Bandgap
- GaHf2: 0 eV
- GaV: 0 eV
- Ga0.85In0.15Se: 1.89 eV
- Ga2.5As1.5Se1.5: 1.6 eV
- thallium gallium selenide (TlGaSe2): 1.93 eV
- Dy3GaS6: 2.8 eV